Band gap
- Cu2ZnSn0.1Ge0.9S4: 2.2 eV
- CuSeTe: 0 eV
- YCu2: 0 eV
- CuCd2InSe4: 1.05 eV
- Cu3BiS3: 1.2 eV
- CsCuS6: 2.2 eV
- KHfCuS3: 1.7 eV
- Na3CuSnSe4: 2.07 eV
- Gd2CuO4: 1.41 eV
- Cu0.645Ga0.615Ge0.38S2: 2.28 eV